Band gap
- MoAl2: 0 eV
- Sr2CaMoO6: 2.7 eV
- Mo2Re: 0 eV
- Mo6S8: 0 eV
- Bi2Mo0.94W0.06O6: 2.56 eV
- Ni4Mo: 0 eV